| Crystal | E_g (eV) |
|---|---|
| Cu₂Lu | 0 |
| LuC₂ | 0 |
| Os₂Lu | 0 |
| Lu₃Al₅O₁₂ | 7.0 |